The energy gap of Rb₃AuP₂Se₈ is about 2.22 eV. The conduction band of Cu2.09Zn1.06Ge0.95Se4 lies approximately 1.31 eV above its valence band. For Cu₂ZnSnSe₄, the energy gap is around 1.0 eV. CuInS1.2Se0.8 is characterized by an energy gap of about 1.16 eV. What is the energy gap of KZrCuSe₃? It is 0.9 eV. Cd0.56Mg0.44Se ($E_g$ = 2.7 eV) is a semiconductor. For BaBiSe₃, the energy gap is around 0.9 eV. Ba₂CoO₂Ag₂Se₂ is a semiconductor with an energy gap of about 1.49 eV. LaSe is a metal, with no energy gap. Another example is Pb₃Se₂Br₂, with an energy gap of about 1.48 eV.